| Material | Band gap (eV) |
|---|---|
| CrAg(PS₃)₂ | 1.32 |
| CdS (wurtzite) | 2.42 |
| LaSO | 2.56 |
| silver gallium germanium sulfide | 2.8 |
| Pb₁₀Ag₃Sb₁₁S₂₈ | 1.39 |
| Hg₃Bi₂S₂Cl₈ | 3.26 |